Bandgap
- K2FeGe3Se8: 1.95 eV
- Cu6Ge6O24H12: 3.76 eV
- GeS0.46Se0.54: 1.36 eV
- Cu0.645Ga0.615Ge0.38S2: 2.28 eV